| Compound | $E_g$ (eV) |
|---|---|
| CoGeTe | 0.6 |
| CoBi₃ | 0 |
| ZnFe₄CoO₈ | 1.31 |
| Ba₂CoWO₆ | 2.46 |
| CoGa₃ | 0 |
| CeCoGe₃ | 0 |
| Co0.3333TiS2 | 0 |
| Co₂Ge | 0 |
| CoPS | 0.4 |
| PtCoO₂ | 0 |